Table 9. Forbidden gap of some solids
Material	Eg (eV)
Hg4K	0
holmium orthochromite (HoCrO3)	3.29
Ho3GaS6	3.03
BiOBr0.875I0.125	2.0
lithium iodide	6.1
Bi4ClI3O4	1.81